formula	shear modulus (measured) [GPa]
KNaNb2O6 (Amm2)	54.6
MgSiN2 (Pna21, powder)	113
Cr2GeC (P63/mmc)	80
SrLa2Al2O7 (I4/mmm, polycrystal, 88.1% dense)	100
C (Fd-3m, doped, diamond)	530.5
TiC0.40N0.60 (Fm-3m, 296 K)	199
Ti3AlCN (P63/mmc, 300 K)	137
Ca3Al2Si3O12 (Ia-3d, cubic garnet)	108.9
TiB2 (P6/mmm)	264.3
Ni (Fm-3m)	85.8
Ba0.42Ni4Sb8.2Sn3.8 (Im-3, 98% dense, 295 K)	42.79
ZnSe (F-43m, polycrystal)	28.9
MgB2 (P6/mmm, polycrystal, 295 K)	115.6
La (P63/mmc, 4-layer polytype)	14.3
YB2C2 (P4/mbm, polycrystal)	87
TaC0.994 (Fm-3m, 296 K)	216.8